CeRh2Si2 has no band gap: it is a metal.

Rh3La7 has no band gap: it is a metal.

What is the band gap of NbRh? It has none, as it is a metal.

RhP2 is a semiconductor whose band gap is around 1.0 eV.

The band gap in RhTeCl amounts to approximately 0.7 eV.

Rh2Te is metallic, so its band gap is 0 eV.